Consider Gd₄O₄Se₃, which has a band gap of approximately 1.46 eV. CdLa₂O₂Se₂ has a band gap of approximately 3.3 eV.